Ce2S3 has a wider band gap (2.0 eV) than KCu3S2 (1.46 eV).